NaYbSe₂ possesses a band gap of 1.9 eV. Na0.3K0.7Ag2PS4 is a semiconductor with a band gap of around 2.89 eV.